compound & method & magnetic order \\
\hline
AlMnPt (P63/mmc, by neutron diffraction) & experiment & antiferromagnetic \\
BaFe12O19 (P63/mmc, M-type hexaferrite (magnetoplumbite)) & experiment & ferrimagnetic \\
CoF4Rb2 (I4/mmm, from the magnetic properties, at low temperature) & experiment & antiferromagnetic \\
NaFe3H6S2O14 (R-3m, k = (0, 0, 3/2), at low temperature) & experiment & antiferromagnetic \\